The band-gap energy is 0 eV for LaPt₂B₂C, 0 eV for CaPtIn₂, 0 eV for Mo₃Pt, 0 eV for Pt₅Th, 0 eV for PuPt₂In₇ and 0 eV for PuGa₃.